E_g(ReSi1.75) = 0.15 eV. Hf5Re24 is a metal, with no band gap. The band gap of C2ReW is 0 eV, as it is metallic. Consider ReSeS, which has a band gap of around 1.39 eV. For Ce2Re3Si5, the band gap is zero. VRe3 is a metal, with no band gap. HfRe2 is a metal (E_g = 0 eV). What is the band gap of Re24Ti5? It has none, as it is a metal. The conduction band of ReSi2 lies about 0.13 eV above its valence band. For Rb7Sb3Cl16, the band gap is approximately 3.27 eV.